Table 6. Energy gap of some solids
Material	E_g (eV)
AgGaSe2	1.8
Ga0.85In0.15Se	1.89
Li2In2GeSe6	2.3
ZnSc2S2.8Se1.2	1.83
CuAl0.5Ga0.5Se2	2.21
La2Se3	2.3